Some typical values of the band gap are 0 eV for BaO₃Os, 1.17 eV for Ba0.928Ca0.072Si2, 2.8 eV for Ba₃In₂O₆, 4.1 eV for barium metatantalate (BaTa₂O₆), 4.64 eV for Ba₂In₂Si₃O₁₀S, 4.9 eV for BaZr0.9999Bi0.0001O3, 4.0 eV for barium monoxide (BaO), 10.59 eV for barium difluoride (BaF₂), 3.2 eV for barium nickel tungstate and 3.97 eV for Sr0.98Ba0.02SnO3.